The valence and conduction bands of Cd0.9716Zn0.0284Te are separated by around 1.53 eV.

Cd0.9766Zn0.0234Te has a 1.51 eV band gap.

Pb0.8Sn0.2Te is a narrow-gap material whose band gap is 0.2 eV.

Another example is Te3Cl2, with a band gap of approximately 1.52 eV.

The band gap of Rb2TeBr6 is about 2.19 eV.

What is the band gap of Cd0.2595Hg0.7405Te? It is about 0.16 eV.

Cu2ZnSiTe4 is characterized by a band gap of 1.47 eV.

With a band gap of approximately 0.16 eV, Pb0.93Sn0.07Te is a narrow-gap material.

For CdTe, Eg = 1.48 eV.

CuInTe2 is a semiconductor with a band gap of 0.95 eV.